Zn2In2S5
Energy gap: 2.62 eV

Ta2NiS5
Energy gap: 0.27 eV

Mn2As4H32S16N8
Energy gap: 2.31 eV

Cu2MnGeS4
Energy gap: 2.21 eV